The band-gap energy is 0 eV for CeBRh3 and 3.02 eV for Bi4B2O9.